The accepted value for the bandgap of CsBa₂SnS₄Cl is 2.6 eV.

PbTe0.55Se0.35S0.1 is a narrow-gap material whose bandgap is around 0.32 eV.

Li₂CdSnS₄ possesses a bandgap of 3.26 eV.

CuLa₃GeS₇ is a semiconductor. Its bandgap is around 2.57 eV.

Cs₂ZnGe₃S₈ (E_g = 3.32 eV) is a wide-gap material.

Take the bandgap of Y₂O₂S to be about 4.7 eV.

Take the bandgap of K₆Sb₁₂O₁₈(SbS₃)₂ to be approximately 2.25 eV.

E_g(ZnCe₆Si₂S₁₄) = 1.8 eV.

The bandgap in SrZnSnS₄ amounts to about 2.83 eV.

Another example is Pb₉Sb₈S₂₁, with a bandgap of 1.5 eV.